Reported measurements

formula & method & unit cell \\
\hline
Pd3Bi2S2 (I213, powder, 293 K) & experiment & a = 8.3 Å \\
Sr2B2O5 (P21/c) & experiment & 13.6 Å³ per atom \\
Sc2Si2O7 (C2/m) & experiment & 11.5 Å³ per atom \\
Na6MnS4 (P63mc) & experiment & a = 9.04 Å, c = 6.96 Å, 22.4 Å³ per atom \\
Nb3Rh0.02Au0.98 (Pm-3n) & experiment & a = 5.2 Å \\
CaH12S2O9 (P-1, 293 K) & experiment & 9.6 Å³ per atom \\
MnNi2Sn (Fm-3m) & experiment & a = 6.05 Å \\
CuH8C4N2O2F2 (P21/c, 150 K) & experiment & 9.7 Å³ per atom \\
RuP (Pnma, powder, orthorhombic Pnma, 300 K) & experiment & a = 5.52 Å, c = 6.13 Å \\
HoBi (Fm-3m, rock salt) & experiment & a = 6.23 Å \\
Zr0.6Hf0.4NiSn (F-43m) & experiment & a = 6.1 Å \\
C7H3KO9Tb (P-1, 293 K) & experiment & 11.9 Å³ per atom \\